| compound | standard entropy [J/(mol K)], experimental |
|---|---|
| Ce2O3 (P-3m1, 298.15 K) | 148.1 |
| KReO4 (I41/a, 298.15 K) | 167.9 |
| NaOH (Cmcm, 298.15 K) | 64.5 |
| CsHF2 (I4/mcm, 298.15 K) | 135 |
| Sb2O3 (Pccn, 298.15 K) | 123 |
| NaNO3 (R-3c, 298.15 K) | 116 |
| GaAs (F-43m, 298.15 K) | 64.2 |
| Cs2SO4 (Pnma, 298.15 K) | 211.9 |
| ZnS (F-43m, 298.15 K) | 57.7 |
| NiO (Fm-3m, 298.15 K) | 38 |
| Na2CrO4 (Cmcm, 298.15 K) | 176.6 |
| BHO2 (Pnma, powder, 298 K) | 51.48 |
| NaN3 (R-3m, 298.15 K) | 96.92 |
| MgMoO4 (C2/m, 298.15 K) | 119.1 |
| KN3 (I4/mcm, 298 K) | 100 |
| Pd4Se (P-421c, 298.15 K) | 200.1 |
| RuS2 (Pa-3, powder, 298.15 K) | 56.04 |
| Al(FeB)2 (Cmmm, polycrystal, 298 K) | 92.9 |
| Y(HO)3 (P63/m, 298.15 K) | 99.19 |
| WS2 (P63/mmc, 298.15 K) | 67.8 |
| GaN (P63mc, give or take 1.5, at 298 K, by low-temperature heat-capacity calorimetry) | 36.4 |
| RuSe2 (Pa-3, 298.15 K) | 80.07 |
| CaSO4 (Cmcm, 298.15 K) | 106.5 |
| DyI3 (R-3, 298.15 K) | 233.1 |
| MnS (Fm-3m, 298 K) | 80.32 |
| KBrO4 (Pnma, 298.15 K) | 170.1 |
| La(HO)3 (P63/m, 298.15 K) | 117.8 |
| PbS (Fm-3m, 298.15 K) | 91.7 |
| KBr (Fm-3m, 298.15 K) | 95.9 |
| Sr2Ti(SiO4)2 (P4bm, powder, 298.15 K) | 252.6 |
| TiCoO3 (R-3, polycrystal, 298.15 K) | 94.4 |